CaSnN2
Gap: 2.3 eV

CaB6
Gap: 1.0 eV

LiCaAlF6
Gap: 12.65 eV

CaV2O4
Gap: 0.07 eV